The accepted value for the band gap of Pb9Sb22S42 is 1.48 eV. Sn2SbS2I3 has a 1.5 eV band gap. LaCrSb3 has no band gap: it is a metal. RbSb possesses a band gap of around 0.88 eV. BaOs4Sb12 is metallic, so its band gap is 0 eV. With a band gap of approximately 2.07 eV, La4InSbS9 is a semiconductor. Consider Cs3Sb0.26Bi1.74Cl9, which has a band gap of approximately 2.95 eV. What is the band gap of Sb0.4Bi0.6SeI? It is around 1.34 eV. The band gap of AlSb (1.6 eV) is narrower than that of Cs3Sb2I9 (2.04 eV).